The forbidden gap is 0 eV for SbTa3, 3.6 eV for NaSbO3, 0.17 eV for Bi(SbTe2)3, 1.5 eV for AgPbSbS3, 2.48 eV for PbSbO2I and 1.6 eV for Ag5SbS4.